Table 4. Bandgap of some solids
Material	E_g (eV)
CoSbS	0.69
AgSbS₂	1.72
Y₂InSbO₇	2.62
Ca₅In₂Sb₆	0.64
Sr(SbO₃)₂	5.0
Sb₂Te₃	0.3